Ti(SnO2)2
Band gap: 1.5 eV

GeIrTi
Band gap: 0 eV

Ca3Ti2O7
Band gap: 3.94 eV

Ti4AlN3
Band gap: 0 eV

potassium tetratitanate (K2Ti4O9)
Band gap: 3.54 eV

zinc orthotitanate
Band gap: 3.44 eV

Ti3Co
Band gap: 0 eV

Ti2AlC
Band gap: 0 eV

BaLa2Ti3O10
Band gap: 3.33 eV

RuTi
Band gap: 0 eV